LaFe0.5Mo0.5O3 (Eg = 2.03 eV) is a semiconductor.

Lanthanum oxyiodide is a wide-gap material. Its gap is 4.82 eV.

The gap of Sr0.93La0.07TiO3 is 3.15 eV.

LaFePO is a metal, with no gap.

La4Se3O4 has a gap of 1.89 eV.

CuLa3GeSe7 is a semiconductor. Its gap is about 2.0 eV.